Consider CuSbPbS1.5Se1.5, which has a band gap of 1.06 eV.

$E_g$(Pb7Sb8S19) = 1.4 eV.

The band gap in Pb7Bi4Se13 amounts to approximately 0.29 eV.

Pb0.1Cd0.9I2's band gap is 2.96 eV.